Laboratory data

Sr2CuTe0.3W0.7O6 (I4/m) by measurement -> unit cell a = 5.431 Å, c = 8.426 Å
Cs2AgBiBr6 (Fm-3m, cubic double perovskite) by measurement -> unit cell a = 11.27 Å